The conduction band of Tl0.9In0.9Sn0.1Se2 lies 1.66 eV above its valence band.

$E_g$(In2Se3 (R3m)) = 1.35 eV.

Cs2NaInCl6 possesses a band gap of approximately 4.9 eV.

Hg5In2Te8 is known to have a band gap of about 0.7 eV.

Co3In2S2 is metallic, so its band gap is 0 eV.

TmIn3 has no band gap: it is a metal.

What is the band gap of CuInSe2? It is about 1.02 eV.

Ca2InSbO6 has a band gap of around 4.5 eV.

InN exhibits a band gap of 0.7 eV.

The band gap of CuInS1.2Se0.8 is around 1.16 eV.